GaSe0.32Te0.68
Band gap: 1.77 eV

BaGa2SiSe6
Band gap: 2.88 eV

In0.8Ga1.2HgSe4
Band gap: 1.89 eV

Ba2YGaTe5
Band gap: 1.08 eV

Gd2Cl3
Band gap: 0.85 eV

Gd2CCl2
Band gap: 0.39 eV

GdBrH2
Band gap: 2.66 eV

Gd2MoO6
Band gap: 3.28 eV

GdV2BiO8
Band gap: 2.6 eV

GdAl3(BO3)4
Band gap: 7.08 eV